| Crystal | Band gap (eV) |
|---|---|
| Ce2Ni3Si5 | 0 |
| nickel(II) fluoride | 9.0 |